{"formula": "GaP (F-43m, 300 K): Band gap of In(1-x)Ga(x)P at 300 K at the crossover of the indirect and direct conduction band minima, where 26% of the Ga in GaP is replaced by In (x = 0.74)", "source": "experimental", "value [eV]": 2.26}
{"formula": "CaMnO3 (Pnma, film): Largest shift of the optical absorption edge to higher photon energy (positive = blue shift) when an epitaxial pseudocubic (001) CaMnO3 film on SrTiO3 is thinned from 62.9 nm to 4.1 nm, about 0.5 eV, read at a fixed absorption coefficient of 2.5e5 cm-1 (photon energies of 2 to 2.5 eV) and not from an extrapolated band gap. In-plane tensile strain also rises from 0.8% to 5.0% on thinning; the authors attribute the change in the thinnest films mainly to the free surface", "source": "experimental", "value [eV]": 0.5}
{"formula": "Na3ClO (Pm-3m, polycrystal): Arrhenius activation energy of Na+ conduction in nominally undoped, melt-solidified and annealed Na3OCl, a conduction usually ascribed to Na-vacancy hopping; it is an apparent barrier (positive), which may include vacancy formation and grain-boundary contributions besides vacancy migration", "source": "experimental", "value [eV]": 0.63}
{"formula": "Mn2V2O7 (C2/m, film): Narrowing of the optical band gap of beta-Mn2V2O7 when 10% of the Mn is replaced by Cu (Mn1.8Cu0.2V2O7), relative to the undoped film; positive means a smaller gap. Approximate: reported as slightly more than 0.1 eV", "source": "experimental", "value [eV]": 0.1}
{"formula": "C (R-3m, film, 1 layer): Distance of the Dirac point below the Fermi level (positive for n-type; not a band gap) in monolayer graphene on Ir(111) with about 2.5 at.% N, 56% of it graphitic, by XPS of a sample treated the same way; undoped, the Dirac point lies slightly above the Fermi level", "source": "experimental", "value [eV]": 0.44}
{"formula": "GeO2 (P42/mnm): Photon energy of the slow sub-gap luminescence band of rutile GeO2 crystals, ascribed to the triplet-to-singlet transition of an oxygen-deficient centre modified by sodium from the growth flux (not shown to be an isolated oxygen vacancy). It is an emission energy within the centre, not a shift of the gap", "source": "experimental", "value [eV]": 2.3}
{"formula": "Si (Fd-3m, film): Splitting deformation potential Xi_u of the Delta conduction-band valleys under biaxial (001) tension of up to 0.95%: energy of the four in-plane valleys above the two out-of-plane valleys, per unit of (in-plane strain minus out-of-plane strain), tensile strain positive", "source": "experimental", "value [eV]": 8.3}
{"formula": "CdSe (P63mc): Energy of the deep Fe2+ donor level (Fe2+/Fe3+, Fe on the Cd site) above the top of the valence band in Fe-doped CdSe; positive means inside the gap; found independent of temperature", "source": "experimental", "value [eV]": 0.63}
{"formula": "Hf (P63/mmc, polycrystal): Activation energy for diffusion of interstitial hydrogen (and deuterium) in hcp α-Hf, from diffusivities measured at 873-1873 K (±0.02 eV; positive is the barrier to migration, averaged over directions in a polycrystal)", "source": "experimental", "value [eV]": 0.46}
{"formula": "GaPO4 (C2221, film, 1.1 nm): Approximate band gap of GaPO4 in the quartz-type P3121 form instead of the low-cristobalite C2221 form, measured on sheets typically 1.1 nm thick; the gap of the P3121 phase itself, not a difference", "source": "experimental", "value [eV]": 6.9}
{"formula": "BaSnO3 (Pm-3m, film): Valence band offset at a single (001) SrSnO3/BaSnO3 interface (not a periodic superlattice), with the valence band maximum of SrSnO3 below that of 3% La-doped BaSnO3 by this amount; SrSnO3 is strained in tension to relaxed BaSnO3", "source": "experimental", "value [eV]": 0.4}
{"formula": "NaCl (Fm-3m): Photon energy of the yellow emission from sulfide (S2-) ion-vacancy pair centres in sulfur-doped NaCl crystals, excited at 337 nm at low temperature; an impurity luminescence inside the gap from the vacancy-compensated dopant, not the band gap or a shift of it", "source": "experimental", "value [eV]": 2.09}
{"formula": "TaNO (P21/c, film): Optical band gap of anatase-type delta-TaON as an epitaxial film (I41md if O and N are ordered; the order was not measured). This is the gap itself, not a shift; the source lists 2.4 and 2.8 eV for P21/c beta-TaON", "source": "experimental", "value [eV]": 2.37}
{"formula": "WSe2 (P63/mmc, few layer, 2 layers, 300 K): absolute (hydrostatic) deformation potential of indirect Qc-Kv gap, dE/(exx+eyy+ezz), Poisson ratio 0.19", "source": "experimental", "value [eV]": -5.1}
{"formula": "AlNi (Pm-3m): Effective formation enthalpy of thermal vacancies in Al-rich B2 Ni47Al53 (positive means it costs energy; +/- 0.25 eV). The length-change method does not resolve the sublattice, so it is not specific to the Al vacancy", "source": "experimental", "value [eV]": 1.5}
{"formula": "SiC (F-43m, 3-layer polytype, 4 K): Ionisation energy of the boron acceptor in cubic 3C-SiC, that is the height of its level above the valence-band maximum (positive is into the gap), for dilute boron doping, from photoluminescence at 4 K", "source": "experimental", "value [eV]": 0.735}
{"formula": "Na (Im-3m): Formation energy of a single Na vacancy in bcc sodium (positive = energy cost to create it), from the equilibrium vacancy concentration between 60 and about 90 degC; uncertainty 0.05 eV", "source": "experimental", "value [eV]": 0.4}
{"formula": "SrTiO3 (Pm-3m, film, 295 K): Depth below the conduction band (positive downward, approximate) of the occupied in-gap state that appears when hydrogen is put on oxygen sites of SrTiO3, from an absorption peak absent in undoped and oxygen-deficient films; the authors tentatively assign it to two H atoms sharing one oxygen site. H content not measured (oxygen deficiency at most 0.2 per formula unit)", "source": "experimental", "value [eV]": 1.5}
{"formula": "KZnF3 (Pm-3m, 300 K): Photon energy at the maximum of the emission band (6s6p to 6s2) of isolated Tl+ ions replacing K+ in KZnF3, at 300 K, with 0.5 wt% Tl in the growth charge; a Stokes-shifted transition within the Tl+ centre, not the host's band gap", "source": "experimental", "value [eV]": 5.45}
{"formula": "ZrTe3 (P21/m, 7 K): Energy shift of the lower quasi-one-dimensional Te 5p band at the B point (its van Hove singularity), relative to the Fermi level, in ZrTe2.96Se0.04 (Se replacing 1.3% of the Te) minus undoped ZrTe3, at 7 K; negative means deeper into the occupied states. Both crystals are metals, so this is a band shift and not a band gap", "source": "experimental", "value [eV]": -0.012}
{"formula": "SnO2 (P42/mnm, film): Optical (Tauc) band gap of a Br-doped SnO2 film with about 1-2% Br at its surface by XPS, 0.04 eV below the 3.50 eV of the undoped film", "source": "experimental", "value [eV]": 3.46}
{"formula": "PbCl2 (Pnma): Energy needed to form thermal vacancies in PbCl2, 1.55 eV (positive = costs energy), from ionic conductivity and Cl self-diffusion at 370-625 K. The abstract calls it the formation energy of vacancies; its size matches a whole Schottky set (one Pb plus two Cl vacancies), not a single vacancy. The two Cl sites are not distinguished", "source": "experimental", "value [eV]": 1.55}
{"formula": "PbS (Fm-3m, film): Highest optical gap reached in solution-grown f.c.c. Pb1-xHgxS films with up to about 33 at.% Hg. It belongs to the variant described as PbS alloyed with alpha-HgS, whose gap and lattice parameter both rise as Hg content rises (the gap itself, not a shift)", "source": "experimental", "value [eV]": 1.2}
{"formula": "MoSe2 (P63/mmc): Depth below the conduction band minimum (Ec - Et, positive = deeper in the gap) of the electron trap assigned to the Se vacancy's (0/-1) charge transition level in bulk 2H-MoSe2; DLTS activation energy, with the defect identified by comparison with DFT levels", "source": "experimental", "value [eV]": 0.15}